| Material | Band-gap energy (eV) |
|---|---|
| LaSO | 2.56 |
| La2Mo3O12 | 3.6 |
| LaZrO2N | 2.8 |
| LaNi | 0 |